The valence and conduction bands of B6Si are separated by 0.5 eV.

The conduction band of BaYSi4N7 lies 4.9 eV above its valence band.